composition, source, band gap [eV]
"CdSe (P63mc, nanostructure, wurtzite, photoluminescence, 300 K)", measured, 1.75
"Tl3SbS3 (R3m, optical spectroscopy)", measured, 1.78
"Cd0.95Mg0.05Te (F-43m, Near-infrared transmittance)", measured, 1.53
"CuGaSe2 (I-42d, E0(A) transition, 295 K)", measured, 1.69
"AgCdAsS3 (C2/c, powder)", measured, 2.2
"BaZrO3 (Pm-3m, powder, cubic perovskite, UV-visible spectroscopy)", measured, 4.8
"Al0.24Ga0.76N (P63mc, room-temperature band-edge photoluminescence)", measured, 3.9
"InSb0.167P0.833 (F-43m, optical absorption (Reihlen 1990 data, 10 K)", measured, 1.03
"FeSe2 (Pnnm, film, optical measurement)", measured, 0.95
"ZnS (F-43m, film, zinc blende, UV-Vis absorption)", measured, 3.54
"Li2MnSn3S8 (Fd-3m, powder, spinel, UV-vis diffuse reflectance)", measured, 1.28
"CdTe (F-43m, film, zincblende, spectroscopic ellipsometry)", measured, 1.49
"Ga2O3 (Pna21, film, kappa, orthorhombic, XPS energy loss onset)", measured, 5.08
ZnSnAs2 (I-42d), measured, 0.65
"Y0.998Dy0.002VO4 (I41/amd, diffuse reflectance)", measured, 3.75
"HoFeO3 (Pnma, powder, orthorhombic GdFeO3-type perovskite, UV-Vis-NIR absorption, 300 K)", measured, 2.07
"Te (P3221, film, 4.5 nm, optical absorption edge)", measured, 0.6
"InSbSe3 (Pnma, optical measurement)", measured, 0.92
"ZnIn2S4 (P63mc, nanostructure, hexagonal, UV-vis diffuse reflectance)", measured, 2.48
"Pb0.84Sn0.16Se (Fm-3m, magneto-optical Landau level spectroscopy, 4.2 K)", measured, 0.01
"V4GaS8 (F-43m, extrapolation of the optical conductivity edge, 300 K)", measured, 0.2
"Bi0.88Sb0.12 (R-3m, rhombohedral A7, four-probe resistivity vs temperature)", measured, 0.02
"BaCu2Ge0.3Sn0.7Se4 (P31, optical)", measured, 1.57
"La3Sb4Au3 (I-43d, polycrystal, optical reflectivity)", measured, 0.15
"Zn(InTe2)2 (I-4, roughly, a direct gap, at an unstated temperature, by optical absorption)", measured, 1.4
"Ag2BiO3 (Pnn2, ceramic, orthorhombic Pnn2, spectroscopic ellipsometry)", measured, 1.25
"WSe2 (P63/mmc, surface, layered bulk crystal, scanning tunnelling spectroscopy)", measured, 1.32
"Sr2ZnGe2S6O (P-421m, optical)", measured, 3.0
"K2ZnS2 (Ibam, powder, diffuse reflectance)", measured, 3.9
"MnSb2Se4 (C2/m, powder, infrared diffuse reflectance)", measured, 0.31
"Pr2O3 (P-3m1, optical absorption edge (Prokofiev 1996))", measured, 3.9
"PbI2 (P-3m1, nanostructure, hexagonal 2H layered, UV-Vis absorption)", measured, 2.4